PbTe0.55Se0.35S0.1
Energy gap: 0.32 eV

bismuth sulfobromide
Energy gap: 1.88 eV

Cs₂HgSn₃S₈
Energy gap: 2.72 eV

SrHgSnS₄
Energy gap: 2.72 eV

CsAgTeS₃
Energy gap: 2.4 eV

HfSiS
Energy gap: 0 eV